The conduction band of CuIn5Te8 lies approximately 0.94 eV above its valence band.

What is the band gap of CuIn3Se5? It is 1.21 eV.

The band gap is 2.25 eV in Al0.25Ga0.25In0.5P, against 0.54 eV in In0.821Ga0.179As.

InPd has a band gap of 0 eV. It is a metal.

Ba3In2Ag2Se2O5 exhibits a band gap of about 1.44 eV.